| Material | Eg (eV) |
|---|---|
| Y3Si5N9O | 4.0 |
| CeRuSi3 | 0 |
| Na2SrSiS4 | 3.87 |
| LaRh3Si2 | 0 |
| SiHO0.14 | 2.47 |
| Tl4SiSe4 | 1.7 |
| MgPtSi | 0 |
| Mg2Ge0.2Si0.8 | 0.79 |
| BaSi2 | 1.3 |
| NiSi | 0 |